For Na2SrSnS4, the gap is about 3.12 eV. SrTi(PO4)2 is a wide-gap material with a gap of approximately 3.6 eV. How wide is the gap in Sr2InO3CuSe? It's 1.88 eV. SrPb3 has no gap: it is a metal. The gap in Sr3BiN amounts to 0.89 eV. Sr2SnO4 is a wide-gap material with a gap of about 4.6 eV.